The accepted value for the band gap of Ca₂Si₅N₈ is 4.96 eV. What is the band gap of MnCN₂? It is approximately 3.4 eV.